Take the band gap of VO2 to be 0.65 eV.

Na3VS4 ($E_g$ = 2.1 eV) is a semiconductor.

V3Si is metallic, so its band gap is 0 eV.

What is the band gap of V3Pb? It has none, as it is a metal.

V3PN is a metal ($E_g$ = 0 eV).

Consider GaV4Se8, which has a band gap of about 0.17 eV.